{"formula": "Ga2O3 (C2/m, film, beta, monoclinic, spectroscopic ellipsometry)", "source": "experimental", "band gap [eV]": 4.5}
{"formula": "GaAs0.93P0.07 (F-43m, spectroscopic ellipsometry, 300 K)", "source": "experimental", "band gap [eV]": 1.51}
{"formula": "ZnIn2Se4 (I-42m, film, optical absorption, 295 K)", "source": "experimental", "band gap [eV]": 2.0}
{"formula": "Pb0.933Sr0.067Te (Fm-3m, rock salt, FTIR transmission, 300 K)", "source": "experimental", "band gap [eV]": 0.4}
{"formula": "MoSe2 (P63/mmc, monolayer, 2H monolayer)", "source": "experimental", "band gap [eV]": 2.16}
{"formula": "Cu7GeSe5I (F-43m, cubic argyrodite, optical absorption)", "source": "experimental", "band gap [eV]": 1.44}
{"formula": "Pb0.95Sn0.05Se (Fm-3m, magneto-optical Landau level spectroscopy, 4.2 K)", "source": "experimental", "band gap [eV]": 0.09}
{"formula": "CuGa0.25In0.75Se2 (I-42d, absorption edge from reflectance and transmittance)", "source": "experimental", "band gap [eV]": 1.17}
{"formula": "BaAg2GeS4 (I-42m, powder, UV-Vis-NIR diffuse reflectance)", "source": "experimental", "band gap [eV]": 2.02}
{"formula": "Mn3TeO6 (R-3, powder, UV-vis diffuse reflectance)", "source": "experimental", "band gap [eV]": 2.6}
{"formula": "PbI2 (P-3m1, nanostructure, hexagonal 2H layered, UV-Vis absorption)", "source": "experimental", "band gap [eV]": 2.4}
{"formula": "CrVO4 (Cmcm, powder, orthorhombic CrVO4-type (phase III), optical absorption, 300 K)", "source": "experimental", "band gap [eV]": 2.62}
{"formula": "Pb0.85Sr0.15S (Fm-3m, film)", "source": "experimental", "band gap [eV]": 1.1}
{"formula": "Bi2Te3 (R-3m, rhombohedral tetradymite, earlier experiments)", "source": "experimental", "band gap [eV]": 0.13}
{"formula": "Mg0.2Ga1.8O3 (C2/m, beta (monoclinic), UV-vis absorption, 300 K)", "source": "experimental", "band gap [eV]": 5.11}
{"formula": "LaYbS3 (Pnma, diffuse reflectance)", "source": "experimental", "band gap [eV]": 1.6}